Table 2. Bandgap of some solids
Material	$E_g$ (eV)
Lu2NiMnO6	1.56
trimanganese tellurate (Mn3TeO6)	2.6